AgBi2 is a metal, with no band gap. The band gap in Bi(BO2)3 amounts to about 4.55 eV.